Eg(SnS1.62Se0.38) = 1.79 eV.

SnS1.6Se0.4 has a 1.9 eV bandgap.

Cu2ZnSn0.8Si0.2Se4 has a bandgap of 1.3 eV.

CoSn3 has no bandgap: it is a metal.

The accepted value for the bandgap of SnSe0.7Te0.3 is about 0.64 eV.

SnS is characterized by a bandgap of approximately 1.08 eV.